Measured properties

composition & method & value [at.% Ni] \\
\hline
Ru (P63/mmc): Equilibrium solubility limit of Ni in hcp Ru at 600 degC: the largest share of Ru atoms that Ni can replace before the Ni-rich fcc phase separates & experiment & 7.2 \\